Zn0.88Mn0.12Te has a 2.32 eV energy gap. IrMn₃ is a metallic conductor, and has no energy gap. CeMg₂ is a metallic conductor, and has no energy gap. BaFMgBi is a semiconductor. Its energy gap is approximately 0.9 eV.